Ba(BO2)2 (R3c, at 632.8 nm, in the basal plane, 295 K): Piezo-optic coefficient pi13 = d(1/n_o^2)/d(sigma_3): change of the inverse in-plane (ordinary) optical permittivity per unit uniaxial stress along [0001], at 632.8 nm, room temperature and constant electric field. Tensile stress is positive, so tension along c lowers n_o by measurement -> value 1.73 1e-12 m2/N